Lithium orthothiogermanate is known to have a band gap of 4.13 eV. Y3Pt4Ge13 is a metal, with no band gap. For Ba3GeTeS4, Eg = 2.5 eV. The valence and conduction bands of Ge0.8Si0.2 are separated by about 0.86 eV. The conduction band of Sr2CdGe2OS6 lies around 3.13 eV above its valence band. The band gap of Ge0.946Sn0.054 is about 0.61 eV.